CrAg(PS3)2's band gap is approximately 1.32 eV.

Sn2P2Se6 is a semiconductor. Its band gap is 1.73 eV.

It takes 1.3 eV to lift an electron across the band gap of FePSe3.

For AsP, Eg = 0.23 eV.

Take the band gap of Rb4GeP4S12 to be 3.0 eV.

SrNi2P2 has no band gap: it is a metal.